Some typical values of the bandgap are 0 eV for Ti3Co, 0 eV for Ti3S, 3.2 eV for SrTiO3, 0 eV for TiSi2, 2.2 eV for La5Ti2AgS5O7, 2.15 eV for Cu3TiO4, 3.52 eV for Sr2TiO4, 3.29 eV for KTiAsO5, 3.21 eV for Ti0.995V0.005O2 and 3.4 eV for CaLa2Ti3O10.